CuAgZnSnS4 is a semiconductor with a band gap of 1.4 eV.

Another example is Ag2SO3, with a band gap of 3.31 eV.

The band gap in AgIn(WO4)2 amounts to about 3.12 eV.

Ba2MnO2Ag1.86Se2 exhibits a band gap of about 1.18 eV.

With a band gap of 0.82 eV, Ag8SnSe6 is a semiconductor.

For NaAg2, the band gap is zero.

Ag8GeTe6 possesses a band gap of around 0.43 eV.

AgAlSe2 exhibits a band gap of 2.55 eV.

LaAgSb2 is a metal (E_g = 0 eV).

AgI (wurtzite) is characterized by a band gap of 3.0 eV.